How wide is the gap in TaIrSn? It's approximately 2.4 eV.

What is the gap of tantalum diantimonide? It has none, as it is a metal.

Ta₂Re₃ has a gap of 0 eV. It is a metal.

Ditantalum silicide (Ta₂Si) is metallic, so its gap is 0 eV.

The conduction band of zinc tantalate (ZnTa₂O₆) lies around 4.36 eV above its valence band.

What is the gap of tantalum dioxyfluoride? It is 4.1 eV.

Sr₅Ta₄O₁₅ is a wide-gap material. Its gap is approximately 4.75 eV.

Copper tantalum selenide (Cu₃TaSe₄) exhibits a gap of 2.35 eV.

The conduction band of barium tantalum oxynitride lies 1.8 eV above its valence band.

GeTa₃ is a metal, with no gap.